CsHfCuSe3 has an energy gap of approximately 1.2 eV. Cu6Si6O18 is a wide-gap material with an energy gap of 3.52 eV. Copper manganese tin selenide has a 0.88 eV energy gap. Copper is a metal (E_g = 0 eV). Cu3YS3 has an energy gap of 1.78 eV. Consider CuRhO2, which has an energy gap of 1.9 eV. Cu3YSe3's energy gap is 0.88 eV. For SrCu2Sb2, the energy gap is zero. Cs3Cu2I5 has a wider energy gap (3.8 eV) than Cu2GeS1.2Se1.8 (1.26 eV).